The bandgap is 0 eV for Ru2Zr, 0 eV for Cr5Ru3, 0 eV for RuO2 and 0.1 eV for CeRu4As12.